| Compound | Band gap (eV) |
|---|---|
| Ge0.969Ga0.026Mo0.005O2 | 4.6 |
| Bi2Mo2O9 | 3.1 |
| Ag2Mo2O7 | 2.63 |
| Dy2Mo2O7 | 0.17 |
| ZrMo2 | 0 |
| MoO3 | 3.0 |
| Na2H3C3N3O4 | 5.06 |
| Zn0.51Ga0.49N0.49O0.51 | 2.65 |
| Ca3N2 | 1.55 |
| LaN5Si3 | 4.5 |